Experimental results

formula, source, unit cell
"Mo0.2Nb0.2Ta0.2Ti0.2W0.2Si2 (P6222, hexagonal C40 (CrSi2 type))", measured, "a = 4.71 Å, c = 6.52 Å"
Na2CuP4O12 (C2/c), measured, 12.6 Å³ per atom
Cu0.735Ga0.71Ge0.285S2 (I-42d), measured, "a = 5.33 Å, c = 10.27 Å"
MoO3 (Pnma), measured, "a = 13.86 Å, b = 3.7 Å, c = 3.96 Å, 12.7 Å³ per atom"
"Na4SnS4 (P-421c, powder)", measured, "a = 7.85 Å, c = 6.96 Å"
"YbRh2Pb (I4/mmm, powder, tetragonally distorted Heusler, 300 K)", measured, "a = 4.52 Å, c = 6.99 Å"
"Cs2PtBr6 (Fm-3m, powder)", measured, a = 10.67 Å
KYbO2 (R-3m), measured, a = 3.4 Å
In2Cu2O5 (P2), measured, 12.0 Å³ per atom
"NaYO2 (R-3m, powder)", measured, "a = 3.4 Å, c = 16.6 Å"
"RbHSO4 (Pc, phase II, ferroelectric monoclinic, Pn setting, 150 K)", measured, "a = 14.27 Å, b = 4.59 Å, c = 14.28 Å"
"C6S2N3F4 (C2/c, 90 K)", measured, 13.1 Å³ per atom
CaGe2Au2 (I4/mmm), measured, "a = 4.43 Å, c = 10.23 Å, 20.1 Å³ per atom"
SbP2N3SCl10 (Pnma), measured, "a = 12.69 Å, b = 16.03 Å, c = 8.76 Å, 26.2 Å³ per atom"
RbNbS2O9 (Pnma), measured, "a = 17.1 Å, b = 5.21 Å, c = 8.76 Å, 15.0 Å³ per atom"
NaB(HO)4 (P21/c), measured, b = 10.57 Å
"NdNi9Si4 (I4/mcm, powder)", measured, a = 7.84 Å
"Ba2NdNbO6 (C2/m, powder)", measured, b = 6.05 Å
FePS3 (C2/m), measured, 19.6 Å³ per atom
Co2.4Fe0.6Sn2S2 (R-3m), measured, "a = 5.37 Å, c = 13.21 Å"
LiH3Se2O6 (Pc), measured, 10.8 Å³ per atom
TaNbMoW (Im-3m), measured, a = 3.21 Å
"C2H5ON6 (Cc, 296 K)", measured, 9.5 Å³ per atom
"LaSrVMoO6 (Pnma, powder, orthorhombic perovskite, 300 K)", measured, "b = 7.87 Å, c = 5.59 Å"